E_g(Bi5O7I) = 2.59 eV.

Ba3In2O5Cu2S1.5Se0.5 is known to have a bandgap of around 1.65 eV.